Measured properties

CSNF5 (Pnma) was studied experimentally, and its unit cell equals a = 9.494 Å, b = 5.848 Å, c = 8.391 Å, 14.56 Å³ per atom. Zn2Te3O8 (C2/c) was studied experimentally, and its unit cell equals 14.82 Å³ per atom. As measured, TiAu4 (I4/m) is found to have a unit cell of a = 6.46 Å, c = 3.976 Å. As measured, NaBrO3 (P213, 295 K) is found to have a unit cell of a = 6.707 Å. MgAg (Pm-3m) was studied experimentally, and its unit cell equals a = 3.311 Å, 18.16 Å³ per atom. C9H6F3NOS (P21, 293 K) was studied experimentally, and its unit cell equals 11.78 Å³ per atom. Mg15Si2Ir5 (P42/n) was studied experimentally, and its unit cell equals a = 13.717 Å, c = 8.73 Å, 18.67 Å³ per atom. As measured, TmAg(PSe3)2 (P-31c, powder, 298 K) is found to have a unit cell of a = 6.567 Å, c = 13.422 Å. GdPS0.9Se0.1 (Pnma) was studied experimentally, and its unit cell equals a = 5.435 Å, b = 5.377 Å, c = 16.766 Å. As measured, La2SO6 (C2/c, powder) is found to have a unit cell of a = 14.349 Å, b = 4.285 Å, c = 8.386 Å. As measured, K2PtCl6 (Fm-3m, 100 K) is found to have a unit cell of a = 9.673 Å, 25.14 Å³ per atom. As measured, Ge0.964Sn0.036 (Fd-3m, 69 nm, 295 K) is found to have a unit cell of a = 5.683 Å. As measured, NaLiY2F8 (Cmcm, 293 K) is found to have a unit cell of a = 10.383 Å, b = 8.238 Å, c = 6.995 Å, 12.46 Å³ per atom. As measured, NaCaMn2P3H2O12 (C2/c) is found to have a unit cell of 11.26 Å³ per atom. Sr2MnMoO6 (P21/c, powder, 295 K) was studied experimentally, and its unit cell equals a = 5.667 Å, b = 5.654 Å. C7H2S6 (P21, 210 K) was studied experimentally, and its unit cell equals 16.21 Å³ per atom. Ba0.9Sr0.1Ti0.9Sn0.1O3 (Pm-3m, cubic perovskite, 300 K) was studied experimentally, and its unit cell equals a = 4.008 Å. La0.8Y0.2Cu2 (P6/mmm, 300 K) was studied experimentally, and its unit cell equals a = 4.331 Å, c = 3.76 Å. As measured, Zr0.701Ti0.299 (P63/mmc) is found to have a unit cell of a = 3.154 Å, c = 5.019 Å. As measured, Ba2U(PO5)2 (C2/m, 293 K) is found to have a unit cell of a = 12.602 Å, b = 5.388 Å, c = 6.953 Å. PdCoO2 (R-3m, powder, 3R delafossite) was studied experimentally, and its unit cell equals a = 2.83 Å, c = 17.745 Å. As measured, Mn5O8 (C2/m, powder, 9 K) is found to have a unit cell of a = 10.325 Å. As measured, NiCrO4 (Cmcm, powder) is found to have a unit cell of a = 5.482 Å, b = 8.237 Å, c = 6.147 Å. As measured, MnH4(ClO)2 (C2/m, powder, 298 K) is found to have a unit cell of a = 7.406 Å, b = 8.803 Å, c = 3.688 Å.